Cu₂MgSn₃S₈ exhibits an energy gap of around 1.65 eV. AgLu has no energy gap: it is a metal. Lu₂CoGa₈ has no energy gap: it is a metal. LuI₃ has a 4.2 eV energy gap. For Lu₂C₃, the energy gap is zero. Cu₂Lu has an energy gap of 0 eV. It is a metal. Ge₁₃Lu₃Ru₄ is a metal (E_g = 0 eV). The energy gap is 1.7 eV in Lu₂EuSe₄, against 0.5 eV in LuFe₂O₄. Lu0.5Dy0.5VO4 is a wide-gap material. Its energy gap is 3.64 eV.